Laboratory data

compound	value (measured) [at.% Al]
FeSi2 (P4/mmm, polycrystal): Greatest equilibrium solubility of Al in tetragonal alpha-FeSi2 at 900 C, as a share of all atoms (orthorhombic beta-FeSi2 takes only 0.7 at.%)	8.5
HfGe2 (Cmcm, polycrystal): Solubility limit of Al in ZrSi2-type HfGe2 at 600 °C: the greatest Al content of the substitutional solid solution (Al in place of Ge), in per cent of all atoms; 9 at.% is about HfAl0.27Ge1.73. The Ge site that Al takes is not stated	9